Band gap
- CsZnLaTe3: 2.12 eV
- CsLaGeS4: 3.6 eV
- LaVSb3: 0 eV
- Cs2NaLa0.995Ce0.005Br6: 5.95 eV
- CuLa3GeS7: 2.57 eV
- La3Se4: 0 eV